| Material | Eg (eV) |
|---|---|
| BaZr0.5Sn0.5O3 | 4.2 |
| HoMnO₃ | 1.35 |